NaLa(WO4)2 has a 4.07 eV band gap.

The band gap of PbO (tetragonal) is around 1.9 eV.

The valence and conduction bands of YVO4 are separated by 3.7 eV.

PbSeO3's band gap is 3.17 eV.

Another example is Sr0.93La0.07TiO3, with a band gap of 3.15 eV.

Gd3WO6Cl3 ($E_g$ = 3.65 eV) is a wide-gap material.